Gap
- Na₂ZnGe₂Se₆: 2.36 eV
- Cu2Ga2.4ZnS5.6: 2.3 eV